Experiments find that CaGeO3 (Pnma, 295 K) has a unit cell of b = 7.447 Å.

Experiments find that Er2FeAl4Ge2 (I4/mmm, polycrystal) has a unit cell of a = 4.114 Å.

Experiments find that GdBRh3 (Pm-3m) has a unit cell of a = 4.183 Å, 14.64 Å³ per atom.

Experiment gives CsPbBr2.1Cl0.9 (Pnma) a unit cell of a = 8.145 Å, b = 11.632 Å, c = 8.138 Å.